Pb2P2Se6 has a 1.88 eV energy gap. Cs4GeP4S12 is characterized by an energy gap of 3.1 eV. EuMn2P2 possesses an energy gap of 0.68 eV. InP is a semiconductor whose energy gap is 1.35 eV. Cd2P3Cl is known to have an energy gap of approximately 1.87 eV. How wide is the energy gap in RbTiPO5? It's 3.35 eV. What is the energy gap of LaRu2P2? It has none, as it is a metal. Take the energy gap of Cd2P2Se6 to be 2.28 eV. The energy gap of UFe4P12 is around 0.05 eV. How wide is the energy gap in FePS? It's approximately 0.25 eV.